CeIr2 has a band gap of 0 eV. It is a metal. For Cs2NaY0.997Ce0.003Br6, $E_g$ = 6.16 eV. For CeRh2, the band gap is zero. CeRu3B2 is a metallic conductor, and has no band gap.